Values from experiment

| compound | value [fraction of Cu sites occupied], lab-measured |
|---|---|
| Ba2CoCu2(SO)2 (I4/mmm, powder, 298 K): Cu vacancies formed natively: refined Cu-site occupancy (1 means no vacancies) of Ba2CoO2Cu2S2 made from a stoichiometric mixture, which leaves a little elemental Cu; it corresponds to Ba2CoO2Cu1.95S2 | 0.975 |